The valence and conduction bands of C₂₂H₁₄ (P-1) are separated by around 1.78 eV.

CsCdBr₃ has a 4.1 eV band gap.

With a band gap of 5.79 eV, RbZn₂BBr₂O₃ is an insulator.

Bi₂BrIO₂ is characterized by a band gap of 1.86 eV.